| Compound | Eg (eV) |
|---|---|
| Na₂Ga₂SiS₆ | 3.93 |
| NaGe₃P₃ | 2.06 |